Take the band gap of GeS0.46Se0.54 to be 1.36 eV. Consider Zn0.1Cd0.9Te0.1S0.9, which has a band gap of about 2.16 eV. CuFeS2 is a semiconductor. Its band gap is 0.53 eV. The band gap in Pb3.0SBr2.6I1.5 amounts to around 2.33 eV. The conduction band of Ce2SiS5 lies about 2.34 eV above its valence band. For AgSb0.3Bi2.7S5, the band gap is 0.6 eV. The valence and conduction bands of ZnS are separated by around 3.67 eV. The band gap of SnS (1.08 eV) is narrower than that of SnS1.2Se0.8 (1.71 eV). E_g(ZnTm2S4) = 3.6 eV.